AlGe2 is a metallic conductor, and has no band gap. The valence and conduction bands of Sr0.25Pb1.75GeSe4 are separated by 1.45 eV. For Ge10Rh4Y5, the band gap is zero. UIrGe has no band gap: it is a metal. Consider Sr2MnGe2O7, which has a band gap of about 3.5 eV. The band gap of scandium digermanide is 0 eV, as it is metallic.